Laboratory data

## CaFe(SiO3)2 (C2/c, 293 K)
Experimental results
elastic constant C15: 12 GPa